Band gap
- Ba₂WO₅: 3.9 eV
- BaZnSnSe₄: 1.88 eV